PtSc has no band gap: it is a metal.

The band gap of V₃Pt is 0 eV, as it is metallic.

For PuPt₃, the band gap is zero.

BaPtP has no band gap: it is a metal.